PuAl₂ has a band gap of 0 eV. It is a metal.

MnAl₃ is metallic, so its band gap is 0 eV.

The valence and conduction bands of silver aluminium sulfide (AgAlS₂) are separated by around 3.13 eV.

GAB (GdAl₃(BO₃)₄) is an insulator. Its band gap is 7.08 eV.

What is the band gap of cuprous aluminum chloride? It is approximately 4.39 eV.

For V₅Al₈, the band gap is zero.

Cu₃Al₂ is a metal ($E_g$ = 0 eV).

Al₂NpPd₅ has no band gap: it is a metal.

YAl₂Si₂ is a metallic conductor, and has no band gap.

Al0.44In0.56P is a semiconductor with a band gap of 2.33 eV.